Measured properties

[measured] ZrAl2 (P63/mmc, give or take 0.024, at 298 K, from a review of thermodynamic studies): formation enthalpy = -147 kJ/mol
[measured] U2SiH4O10 (Fddd, at 298 K, by oxide melt solution calorimetry): formation enthalpy = -4040 kJ/mol
[measured] AlPO4 (P3221, 298.15 K): formation enthalpy = -1730 kJ/mol
[measured] CuF2 (P21/c, 298 K): formation enthalpy = -544 kJ/mol
[measured] RuO2 (P42/mnm, 298.15 K): formation enthalpy = -314 kJ/mol
[measured] NaNO2 (Imm2, 298.15 K): formation enthalpy = -359 kJ/mol
[measured] SmOBr (P4/nmm, with estimated heat capacities, at 298 K, by Knudsen effusion): formation enthalpy = -941 kJ/mol
[measured] SrMg2 (P63/mmc): formation enthalpy = -21 kJ/mol
[measured] NiSb (P63/mmc, powder, 298 K): formation enthalpy = -71 kJ/mol
[measured] Cs2NaGdCl6 (Fm-3m, ideal cryolite (elpasolite), cubic, 298 K): formation enthalpy = -2380 kJ/mol
[measured] Tl(CuTe)2 (I4/mmm, at 298 K, by electromotive force measurements): formation enthalpy = -92 kJ/mol
[measured] SbO2 (Pna21, 298 K): formation enthalpy = -454 kJ/mol